Reported measurements

As measured, ZnNi3B2 (C2/m, 293 K) is found to have a unit cell of 9.49 Å³ per atom.
C6H18O7N3SCl (P31c, 300 K) was studied experimentally, and its unit cell equals a = 8.399 Å, c = 9.621 Å, 8.16 Å³ per atom.
As measured, CH (P-1, 93 K) is found to have a unit cell of 8.73 Å³ per atom.
FeP4 (C2/c) was studied experimentally, and its unit cell equals 14.55 Å³ per atom.
As measured, TlBiP2S6 (P21, powder, 293 K) is found to have a unit cell of b = 7.393 Å.
As measured, Nb0.37V0.63Se2 (P-3m1, 295 K) is found to have a unit cell of c = 6.155 Å.
Pt3Te4 (R-3m, powder) was studied experimentally, and its unit cell equals a = 3.987 Å, c = 35.361 Å.
As measured, Au0.8Co0.2 (Fm-3m) is found to have a unit cell of a = 4.01 Å.
WP (Pnma, 120 K) was studied experimentally, and its unit cell equals a = 5.732 Å, b = 3.249 Å, c = 6.225 Å.
As measured, C16H8Cl2N6NiO4 (P-1, 298 K) is found to have a unit cell of 10.66 Å³ per atom.
Fe3BO5 (P2/m) was studied experimentally, and its unit cell equals 9.95 Å³ per atom.
As measured, H6C3SN2 (P21/c, 120 K) is found to have a unit cell of 9.55 Å³ per atom.